Some typical values of the bandgap are 1.65 eV for CsHgSbSe₃, 0 eV for Hg, 1.69 eV for In1.6Ga0.4HgSe4 and 1.52 eV for CuHgSCl.